Band gap
- Ba5In4Bi5: 0 eV
- In1.6Ga0.4HgSe4: 1.69 eV
- Nb3In: 0 eV
- InCuSnS4: 1.52 eV
- BaIn2O4: 2.8 eV
- InAs0.4Sb0.6: 0.1 eV
- InMg3: 0 eV
- Ba5In4Te4S7: 2.13 eV
- Li2In2SiSe6: 2.54 eV
- Ga0.6In0.4As: 0.9 eV